The band gap is 1.96 eV for Ga0.995B0.005Se, 0 eV for CeNi2B2C, 0 eV for CeCrB4, 0 eV for LuRuB2, 0 eV for Nb3B2 and 0 eV for YB2.